In the laboratory, CaO (Fm-3m) shows a Eu2+ Stokes shift of 0.21 eV.